Values from experiment

formula & method & optical gap [eV] \\
\hline
W0.985Ga0.015S1.99 (P63/mmc, nanostructure, 1 layer, photoluminescence) & experiment & 1.98 \\
Cu1.98Co0.02O (Pn-3m, film) & experiment & 2.03 \\
BaAg2GeS4 (I-42m, at room temperature, by diffuse reflectance, on a polycrystalline sample) & experiment & 2.02 \\
Sn0.925Co0.075O2 (P42/mnm, doped, rutile, UV-vis absorption, 300 K) & experiment & 3.73 \\
Cs2NaSmCl6 (Fm-3m, nanostructure, UV-vis absorption) & experiment & 4.71 \\
SrLi2Ta2O7 (Cmcm, roughly, at an unstated temperature, by diffuse reflectance, on a powder) & experiment & 3.9 \\
Sn0.95Mn0.05O2 (P42/mnm, doped, rutile (cassiterite), optical absorption, 300 K) & experiment & 3.66 \\
Sr2MgSi2O7 (P-421m, roughly, between 10 K and room temperature, from the excitation spectra of Eu²⁺) & experiment & 7.0 \\